Values from experiment

GaCuSe2 (I-42d): Depth of a deep state seen in photoluminescence of Sn-doped CuGaSe2 crystals, tentatively ascribed to Sn on a cation site (the last of four listed states and four suggested origins); a positive depth, with the reference band edge not stated in the abstract by measurement -> value 400 meV
Te (P3121): Binding energy of a hole to the shallow acceptor in Sb-doped Te (level above the valence band edge), found in magnetic fields up to 90 kOe at liquid-helium temperature by measurement -> value 1.4 meV
BaSi2 (Pnma, film): Acceptor level of Ag in Ag-doped (p-type) BaSi2, as a positive energy above the valence-band top, from the temperature dependence of the hole concentration (Ag amount and lattice site not stated) by measurement -> value 126 meV
BaSi2 (Pnma, film): Height of the acceptor level above the valence band edge in indium-doped p-type BaSi2 (positive means inside the gap) by measurement -> value 86 meV